Reported measurements

AsS (P21/c, 293 K) | measured | unit cell 24.91 Å³ per atom
SnSe1.994Cl0.006 (P-3m1) | measured | unit cell a = 3.811 Å, c = 6.133 Å